Values from experiment

compound, source, value [GPa]
TlSe (I4/mcm): Pressure at which tetragonal TlSe (I4/mcm) undergoes a first-order transition to the cubic CsCl-type (Pm-3m) phase on compression; the CsCl type is the high-pressure form, measured, 21
"InP (F-43m, nanostructure): Young's modulus of InP in the wurtzite structure (instead of zinc blende) along the [0001] axis, from nanowire bending (uncertainty 30 GPa)", measured, 130